Gap
- CdGeAs₂: 0.53 eV
- ZnCdSe₂: 2.1 eV